Some typical values of the band gap are 0.25 eV for FePS, 0.5 eV for LuFe2O4, 0.23 eV for AgFeSe2, 1.75 eV for Lu0.5Sc0.5FeO3, 0 eV for YbFe4P12 and 0 eV for RbFe2As2.